The accepted value for the bandgap of AgAlTe₂ is 2.27 eV. What is the bandgap of Al₂Ru? It is 0.3 eV. What is the bandgap of PrTi₂Al₂₀? It has none, as it is a metal. V₂AlC has no bandgap: it is a metal. For Al0.2Ga0.8Sb, Eg = 0.94 eV. Al0.8Ga0.2Sb (Eg = 1.49 eV) is a semiconductor.